Table 5. Band gap of some solids
Material	E_g (eV)
U3Au3Sn4	0
UPt3	0
K2V3O8	0.5
DyVO4	3.72
V2O3	0.6
Sr2V2Se3O13	2.96
GaV4Se8	0.17
LiMgVO4	3.43
Cd2BiVO6	2.78
Ti0.875V0.125O2	2.59